BaS is characterized by a gap of about 3.8 eV.

Pd₃Ag₂S is a metal ($E_g$ = 0 eV).

It takes about 2.8 eV to lift an electron across the gap of La₂S₃.

Dy₄GaSbS₉ is known to have a gap of around 2.58 eV.

Ba2Hf0.96Zr1.04S6 is a semiconductor with a gap of 1.92 eV.

La₄FeSb₂S₁₀ is known to have a gap of 1.0 eV.

ErMo₆S₈ has no gap: it is a metal.

P₂Pd₃S₈'s gap is 2.12 eV.

Another example is PbS, with a gap of 0.41 eV.

With a gap of 1.88 eV, Ag₂BaSnS₄ is a semiconductor.